Li₅AlSe₄ exhibits a gap of around 3.65 eV.

The gap of LiMgBi is approximately 0.4 eV.

Li₂CuMo₂O₈ and Li₄MgGe₂S₇ have gaps of 1.54 and 4.12 eV, respectively.